Table 6. Energy gap of some solids
Material	E_g (eV)
Ni(HO)₂	3.5
C₁₄H₁₀	3.9
NH₄H₂PO₄	6.8
Zn(OH)F	3.6
KH₃(SeO₃)₂	4.88
YH₃	2.45